Band gap
- Cs2SnI3.18Br2.82: 1.52 eV
- bismuth sulfoiodide: 1.63 eV
- (NH4)2PtI6: 1.36 eV
- AgI (wurtzite): 3.0 eV